Measured properties

- Cd0.94Zn0.06As2 (I4122, in the basal plane, 295 K): electronic permittivity (measured) 11
- Sn0.53Pb0.47Te (Fm-3m, film, 300 K): electronic permittivity (measured) 38
- Al0.8In0.2N (P63mc, film, in the basal plane, 300 K): electronic permittivity (measured) 4.6
- SrO (Fm-3m): electronic permittivity (measured) 3.5